Cs2SnP2Se6's band gap is 2.06 eV. Take the band gap of CsTi0.5W1.5O6 to be around 3.5 eV. Cs2Sb2Sn3S10 has a band gap of about 2.34 eV. The accepted value for the band gap of Cs2AgF4 is 2.2 eV. How wide is the band gap in Cs(SbS2)2? It's approximately 2.05 eV. CsNdTa2O7 is known to have a band gap of 4.4 eV.